Experimental results

composition	unit cell (measured)
Hg3Te2IBr (C2)	33.27 Å³ per atom
TiSe1.2S0.8 (P-3m1)	a = 3.475 Å, c = 5.9 Å
Sc0.86Al0.14N (Fm-3m, film)	a = 4.46 Å
KNaC2 (Pnma, powder, 295 K)	a = 7.397 Å, b = 5.422 Å, c = 7.737 Å
Li13Si4 (Pbam)	a = 7.99 Å, b = 15.21 Å, c = 4.43 Å, 15.83 Å³ per atom
RbP3PbO9 (P21/c)	15.05 Å³ per atom
B2O3 (P31)	a = 4.336 Å, c = 8.34 Å, 9.05 Å³ per atom
YInPdAu (Fm-3m)	a = 6.814 Å
Co3SnC12BrO12 (P63)	a = 10.2 Å, c = 11.81 Å, 18.35 Å³ per atom
H7C5Br2N2ClO (P21/c, 293 K)	13.19 Å³ per atom
VRu (Pm-3m)	a = 2.99 Å, 13.37 Å³ per atom
BaLiBO3 (P21/c)	b = 7.022 Å
Ti5O9 (P-1)	b = 7.12 Å
Ge0.74V0.21O2 (P42/mnm, 295 K)	a = 4.4 Å, c = 2.867 Å
PH3O4 (P212121, 293 K)	a = 4.619 Å, b = 8.479 Å, c = 14.38 Å, 8.80 Å³ per atom
BaMgTe2O7 (Ama2, 296 K)	a = 5.558 Å, b = 15.215 Å, c = 7.307 Å, 14.04 Å³ per atom
MnNi2Sn (Fm-3m)	a = 6.052 Å, 13.85 Å³ per atom
InN (P63mc, film)	a = 3.54 Å
TlH4C6OF (Pccn, 298 K)	a = 10.345 Å, b = 19.514 Å, c = 6.392 Å, 12.41 Å³ per atom
Cu2WSe4 (P-42m, powder)	a = 5.531 Å, c = 5.552 Å
Ba2As2Se5 (P21, 293 K)	29.21 Å³ per atom
C14H9S (P21/c, 103 K)	10.23 Å³ per atom
LaCu3Ru4O12 (Im-3, powder, 295 K)	a = 7.478 Å
C7H11N3O2S (P-1, 273 K)	9.69 Å³ per atom
CaPdCd2 (Pnma)	a = 7.946 Å, b = 8.095 Å, c = 5.547 Å
LiZnPS4 (I-4)	a = 5.738 Å, c = 8.914 Å, 20.96 Å³ per atom
V3Ga0.51Sb0.49 (Pm-3n)	a = 4.892 Å
K3P2H7C4O12 (P-1)	12.42 Å³ per atom
Rb2UPt3S6 (Fmmm, 100 K)	a = 9.755 Å, b = 14.229 Å, c = 16.897 Å, 24.43 Å³ per atom
Na2MoO4 (Fd-3m, powder, 298 K)	a = 9.109 Å
FeN4S4Cl3 (P21/c)	22.01 Å³ per atom
Fe9Cu9S16 (P-42m)	a = 10.585 Å, c = 5.383 Å, 17.74 Å³ per atom